Laboratory data

Q: What unit cell has been measured for VAg2P2O8 (P21/c)?
A: 12.59 Å³ per atom.

Task: give the experimental result for SrHIO (Pnma, powder).
Answer: unit cell c = 10.737 Å

Q: What unit cell has been measured for KBi(WO4)2 (C2/c, 300 K)?
A: a = 10.817 Å, b = 10.561 Å, c = 7.604 Å.

Task: give the experimental result for BSbC48F40 (I-4, 110 K).
Answer: unit cell a = 16.836 Å, c = 8.201 Å, 12.91 Å³ per atom